Experimental results

## In0.7Sn0.3Te (Fm-3m, McMillan)
Measured results
electron–phonon coupling constant: 0.94

## CaC6 (R-3m, McMillan)
Measured results
electron–phonon coupling constant: 0.6

## PdPb2 (I4/mcm, McMillan)
Measured results
electron–phonon coupling constant: 0.7

## TaSnS2 (P63/mmc, McMillan)
Measured results
electron–phonon coupling constant: 0.66

## SnAs (Fm-3m, McMillan)
Measured results
electron–phonon coupling constant: 0.62

## YOs2 (P63/mmc, hexagonal Laves C14, MgZn2-type, McMillan)
Measured results
electron–phonon coupling constant: 0.63

## Ta3Pd3Te14 (P21/m, McMillan)
Measured results
electron–phonon coupling constant: 0.51

## La(P3Os)4 (Im-3, McMillan)
Measured results
electron–phonon coupling constant: 0.4

## La(GePd)2 (I4/mmm, polycrystal, McMillan)
Measured results
electron–phonon coupling constant: 0.45

## Bi2PdPt (P63/mmc, hexagonal NiAs type, Pd and Pt randomly sharing one site, McMillan)
Measured results
electron–phonon coupling constant: 0.64

## Nb0.7Ta0.3 (Im-3m, McMillan)
Measured results
electron–phonon coupling constant: 0.741

## Ba0.85Ir4As12 (Im-3, ceramic, filled skutterudite, McMillan)
Measured results
electron–phonon coupling constant: 0.63

## LaO (Fm-3m, polycrystal, McMillan)
Measured results
electron–phonon coupling constant: 0.68

## Mo4Re2Te8 (R-3, ceramic, trigonal Chevrel phase, McMillan)
Measured results
electron–phonon coupling constant: 0.67

## NbTaTi (Im-3m, McMillan)
Measured results
electron–phonon coupling constant: 0.91

## NbGe2 (P6422, McMillan)
Measured results
electron–phonon coupling constant: 0.51

## KBi2 (Fd-3m, McMillan)
Measured results
electron–phonon coupling constant: 0.774

## HfTaTi (Im-3m, McMillan)
Measured results
electron–phonon coupling constant: 0.77

## Ga (C2/c, by tunnelling)
Measured results
electron–phonon coupling constant: 0.97

## LaIr3 (R-3m, McMillan)
Measured results
electron–phonon coupling constant: 0.57

## Ta2Se (P4/nmm, ceramic, layered tetragonal, tP6, McMillan)
Measured results
electron–phonon coupling constant: 0.61

## TaPbSe2 (P-6m2, McMillan)
Measured results
electron–phonon coupling constant: 0.73

## La2InNi2 (P4/mbm, McMillan)
Measured results
electron–phonon coupling constant: 0.46

## SrPt4Ge12 (Im-3, polycrystal, McMillan)
Measured results
electron–phonon coupling constant: 0.71

## NbIr2B2 (Cc, polycrystal, McMillan)
Measured results
electron–phonon coupling constant: 0.74

## SiB2Mo5 (I4/mcm, polycrystal, McMillan)
Measured results
electron–phonon coupling constant: 0.572

## Th7Co3 (P63mc, polycrystal, McMillan)
Measured results
electron–phonon coupling constant: 0.56

## Hf2Ta3 (Im-3m, McMillan)
Measured results
electron–phonon coupling constant: 0.88

## LaInPd (P-62m, polycrystal, McMillan)
Measured results
electron–phonon coupling constant: 0.48

## Nb0.4Zr0.6 (Im-3m, McMillan)
Measured results
electron–phonon coupling constant: 0.964

## Nb0.25Mo0.75B2 (P6/mmm, McMillan)
Measured results
electron–phonon coupling constant: 0.569

## V3Sn (Pm-3n, McMillan)
Measured results
electron–phonon coupling constant: 0.56